Gd₄Ti(SeO)₄
Gap: 0.38 eV

NaSc(SeO₃)₂
Gap: 5.5 eV